LaZn₃P₃
Band gap: 0.4 eV

La₃Tl
Band gap: 0 eV